## Hg5In2Te8 (F-43m, powder)
Measured results
unit cell: a = 12.67 Å

## EuCu1.76As2 (I4/mmm)
Measured results
unit cell: a = 4.21 Å, c = 10.19 Å

## H8C5 (P-421c)
Measured results
unit cell: a = 6.6 Å, c = 8.81 Å, 7.4 Å³ per atom

## U3Cu2H10C2O20 (P-1)
Measured results
unit cell: 11.4 Å³ per atom

## Ca4Al2H22CO20 (P1)
Measured results
unit cell: 8.8 Å³ per atom

## UAu2Si2 (I4/mmm, powder, 8 K)
Measured results
unit cell: a = 4.21 Å, c = 10.28 Å

## Ho6FeBi2 (P-62m)
Measured results
unit cell: a = 8.21 Å, c = 4.16 Å

## COCl2 (P21/c)
Measured results
unit cell: 20.4 Å³ per atom

## Cd4SiSe6 (Cc)
Measured results
unit cell: 25.8 Å³ per atom

## CaPbO3 (Pnma, powder)
Measured results
unit cell: c = 5.67 Å

## BaCu2As2 (I4/mmm, ThCr2Si2 type, 300 K)
Measured results
unit cell: a = 4.45 Å, c = 10.07 Å

## YbH2 (Fm-3m)
Measured results
unit cell: a = 5.26 Å, 12.1 Å³ per atom

## CaCu3Pt4O12 (Im-3)
Measured results
unit cell: a = 7.49 Å, 10.5 Å³ per atom

## KCd(NO2)3 (R3, powder, 295 K)
Measured results
unit cell: a = 7.59 Å

## Ba3DyRu2O9 (P63/mmc)
Measured results
unit cell: a = 5.88 Å, c = 14.51 Å, 14.5 Å³ per atom

## Ca2EuSbO6 (P21/c)
Measured results
unit cell: a = 5.59 Å, b = 5.85 Å

## CeCuSb2 (P4/nmm, tetragonal ZrCuSi2-type)
Measured results
unit cell: a = 4.34 Å, c = 10.23 Å

## Na0.96Rh0.96Ti1.04O4 (Pnma, 298 K)
Measured results
unit cell: a = 9.17 Å, b = 2.95 Å, c = 10.8 Å

## Zn0.7Cu0.3Fe2O4 (Fd-3m)
Measured results
unit cell: a = 8.42 Å

## ThN (Fm-3m)
Measured results
unit cell: a = 5.15 Å, 17.1 Å³ per atom

## YClO (R-3m)
Measured results
unit cell: a = 3.78 Å, c = 27.95 Å

## FeCo2Ge (Fm-3m, polycrystal)
Measured results
unit cell: a = 5.75 Å

## Bi1.97Ta0.03Se3 (R-3m, 300 K)
Measured results
unit cell: a = 4.14 Å, c = 28.62 Å

## H5C2SN3O (P21/c, 90 K)
Measured results
unit cell: 10.4 Å³ per atom

## CoBi3 (Pnma)
Measured results
unit cell: a = 8.85 Å, b = 4.07 Å, c = 11.56 Å

## Li3(CuO2)2 (C2/m, powder)
Measured results
unit cell: a = 9.95 Å, b = 2.78 Å, c = 7.26 Å

## Sm3BrO4 (Cmcm, powder)
Measured results
unit cell: a = 4.14 Å, b = 12.05 Å, c = 11.93 Å

## Sr2ScIrO6 (P21/c, powder, 295 K)
Measured results
unit cell: b = 5.64 Å

## Al2SiO5 (P-1)
Measured results
unit cell: 9.2 Å³ per atom

## LaAlGe (I41md, body-centred tetragonal, LaPtSi type)
Measured results
unit cell: c = 14.82 Å

## Y(HO)3 (P63/m)
Measured results
unit cell: a = 6.26 Å, c = 3.54 Å

## Cl (Cmce, 100 K)
Measured results
unit cell: a = 6.22 Å, b = 4.46 Å, c = 8.18 Å, 28.4 Å³ per atom